Table 2. Energy gap of some solids
Material	$E_g$ (eV)
BiPd₂	0
BiMn₂O₅	1.2
Si₃(BiO₃)₄	4.35
Bi₄O₇	1.82
BiOCl	3.22
Bi₂YO₄Cl	2.5